The accepted value for the energy gap of Sn₂SbS₂I₃ is 1.5 eV.

With an energy gap of about 1.02 eV, Cs₂TiI₆ is a semiconductor.

What is the energy gap of LiIn(IO₃)₄? It is 4.27 eV.

The conduction band of Cs₂PbI₂Cl₂ lies 3.04 eV above its valence band.